Table 7. Band gap of some solids
Material	Eg (eV)
LuFe2O4	0.5
Cu3TiO4	2.15